| Material | Band-gap energy (eV) |
|---|---|
| CdSiAs₂ | 1.55 |
| CeRu₄As₁₂ | 0.1 |
| PrRu₄As₁₂ | 0 |
| Mn₃As₂H₂₆S₈N₁₀ | 2.46 |